Pb2BO3Br is known to have a bandgap of 3.33 eV.

The bandgap in LaOBr amounts to approximately 5.35 eV.

InSbMoO6 is characterized by a bandgap of 2.9 eV.

Eg(Ca6SiGeO2) = 0.84 eV.

The bandgap of CuYO2 is around 3.5 eV.

CdGa2O4 possesses a bandgap of about 3.5 eV.

Going from Bi3O4Cl to KTiAsO5, the bandgap rises from 2.8 eV to 3.29 eV.

Cu3TiO4 exhibits a bandgap of 2.15 eV.

Ba2CoO2Ag2Se2 is a semiconductor. Its bandgap is 1.49 eV.